BaSrZnWO6 (Eg = 3.5 eV) is a wide-gap material.

Na2SrGeS4 possesses a band gap of around 3.8 eV.